Some typical values of the band gap are 3.39 eV for SrMnGe2O6, 3.71 eV for Sr2NiTeO6, 0 eV for SrCu2As2 and 7.0 eV for Sr2MgSi2O7.